Take the band gap of Li2In2SiS6 to be 3.61 eV. TiSiRu2 is a narrow-gap material with a band gap of 0.24 eV.